Laboratory data

[measured] ThTi2O6 (C2/c): unit cell = a = 10.799 Å, b = 8.57 Å, c = 5.192 Å
[measured] Ca3Ga2Si3O12 (Ia-3d): unit cell = a = 12.02 Å, 10.85 Å³ per atom